Values from experiment

formula & method & unit cell \\
\hline
TlCrSe2 (R3m) & experiment & a = 3.7 Å, c = 22.68 Å \\
K2LiH6N3 (P42/m) & experiment & a = 6.872 Å, c = 11.706 Å, 11.52 Å³ per atom \\
Zr0.9985Ti0.0015O2 (P21/c, doped, monoclinic baddeleyite) & experiment & a = 5.149 Å, b = 5.201 Å \\
NiV2O6 (P-1, powder) & experiment & a = 4.791 Å, b = 7.13 Å, c = 8.825 Å \\
MnCo1.9Ir0.1Si (Fm-3m) & experiment & a = 5.681 Å \\
Ba3AlS4Br (Pnma, 296 K) & experiment & a = 12.374 Å, b = 9.573 Å, c = 8.461 Å, 27.84 Å³ per atom \\
Gd0.6Y0.4Ni3 (R-3m) & experiment & a = 4.993 Å, c = 24.534 Å \\
RbMnH2OF4 (C2/c) & experiment & 12.57 Å³ per atom \\
CuI (R-3m, 12-layer polytype) & experiment & a = 4.265 Å, c = 41.96 Å \\
C8H10N2O3 (Cc, 223 K) & experiment & a = 14.15 Å, b = 9.285 Å, c = 8.108 Å \\
ScFeGe (P-62m) & experiment & a = 6.547 Å \\
GdCo2 (Fd-3m) & experiment & a = 7.25 Å \\
P2Os (Pnnm, 120 K) & experiment & a = 5.084 Å, b = 5.874 Å, c = 2.904 Å, 14.45 Å³ per atom \\
Fe0.65Mg0.35CO3 (R-3c, rhombohedral phase I (calcite type), hexagonal setting, 300 K) & experiment & a = 4.675 Å, c = 15.279 Å \\
LuMnO3 (Pnma, powder, 298 K) & experiment & a = 5.789 Å, b = 7.297 Å, c = 5.199 Å \\
SrS (Fm-3m) & experiment & a = 6.015 Å \\
CuH12Br4N2O2 (P42/mnm) & experiment & a = 7.899 Å, c = 8.212 Å, 12.20 Å³ per atom \\
Cs5Cu3I2Cl6 (Cmcm, 300 K) & experiment & a = 16.896 Å, b = 9.14 Å, c = 14.033 Å, 33.86 Å³ per atom \\
FeSe2 (Pnnm) & experiment & a = 4.801 Å, b = 5.787 Å, c = 3.586 Å \\
TmMn6Sn6 (P6/mmm) & experiment & a = 5.518 Å, c = 9.005 Å \\
Ti4Bi2O11 (C2/m) & experiment & 12.24 Å³ per atom \\
LiH6ClO7 (P63mc) & experiment & a = 7.719 Å, c = 5.455 Å, 9.38 Å³ per atom \\
Zn0.1542Cd0.8458S (P63mc) & experiment & a = 4.09 Å, c = 6.64 Å \\
H5WC3Cl4O3 (C2/c, 100 K) & experiment & 14.61 Å³ per atom \\